C9H10ClN3O (P-1, 293 K) | lab-measured | unit cell 9.92 Å³ per atom
Na3SrB5O10 (P-1, 293 K) | lab-measured | unit cell 11.83 Å³ per atom
C6H16O4NCl (P1, 293 K) | lab-measured | unit cell 9.70 Å³ per atom
CaPo (Fm-3m) | lab-measured | unit cell a = 6.51 Å
Ba2MoO5 (Pnma, powder, 296 K) | lab-measured | unit cell a = 7.411 Å, b = 5.762 Å, c = 11.388 Å
Ti0.9977Bi0.0023O2 (I41/amd) | lab-measured | unit cell a = 3.787 Å, c = 9.5 Å
Ag0.75Ga0.25 (P63/mmc) | lab-measured | unit cell a = 2.887 Å, c = 4.675 Å
Ce3Pd20Si6 (Fm-3m, cubic) | lab-measured | unit cell a = 12.275 Å
TiFeH1.94 (Cmmm) | lab-measured | unit cell a = 6.233 Å
C3HCl2 (P21/c, 270 K) | lab-measured | unit cell 16.26 Å³ per atom
CaH8Cl2O4 (P-1) | lab-measured | unit cell 11.03 Å³ per atom
Re7Ta3 (I-43m, cubic alpha-Mn structure, 300 K) | lab-measured | unit cell a = 9.622 Å